CuBi(WO4)2
Band gap: 1.8 eV

Sr0.95Ti0.95Cu0.05O3
Band gap: 3.27 eV

Rb2Gd4Cu4S9
Band gap: 1.94 eV

NaZrCuS3
Band gap: 1.4 eV

Cu1.92Zn0.98Ge0.18Si0.85Se4
Band gap: 1.95 eV

La5Cu6O4S7
Band gap: 2.0 eV

Cu3TiO4
Band gap: 2.15 eV

Cu3YTe3
Band gap: 0.72 eV

copper diphosphide
Band gap: 1.55 eV

CuTeBr
Band gap: 1.4 eV